Experimental results

Task: give the experimental result for CoSbRh2 (I4/mmm, for Rh, 25 K).
Answer: ordered moment 0.3 μB

Task: give the experimental result for NaFe(GeO3)2 (C2/c, for Fe).
Answer: ordered moment 4.09 μB

Task: give the experimental result for LuMnO3 (Pnma, powder, for Mn, 8 K).
Answer: ordered moment 3.37 μB

Task: give the experimental result for KFe2Se3 (Cmcm, give or take 0.1, at 5 K, by neutron diffraction, on a polycrystal, for Fe).
Answer: ordered moment 2.1 μB